Ga3Zr is a metal (Eg = 0 eV). Ga3Zr5 has a forbidden gap of 0 eV. It is a metal. BaZr0.84Fe0.16O3's forbidden gap is 3.0 eV. It takes 1.87 eV to lift an electron across the forbidden gap of BaHf0.057Zr0.943S3. BaHf0.54Zr0.46S3 possesses a forbidden gap of around 1.94 eV. The forbidden gap of ZrIr2 is 0 eV, as it is metallic. RhZr has no forbidden gap: it is a metal. For ZrS2, Eg = 1.68 eV. Zr0.25Nb0.75 has no forbidden gap: it is a metal. ZrO2 possesses a forbidden gap of 5.8 eV.